Experimental results

- GdCo5 (P6/mmm, powder): Approximate Ni content x in GdCo5-xNix at which the net low-temperature magnetization (70 kOe, 5-10 K) is least, as the Gd and Co/Ni sublattices cancel; the moment falls with Ni up to this x and rises beyond it: value (measured) 1 Ni atoms per formula unit